It takes 4.5 eV to lift an electron across the band gap of lanthanum stannate. Consider lutetium orthosilicate, which has a band gap of 6.6 eV.